The forbidden gap in Ho₂S₃ amounts to 2.58 eV. With a forbidden gap of 1.94 eV, HoFe0.5Cr0.5O3 is a semiconductor.